Tantalum ditelluride (TaTe₂) is a metal, with no bandgap.

K₇TaAs₄ is known to have a bandgap of 1.8 eV.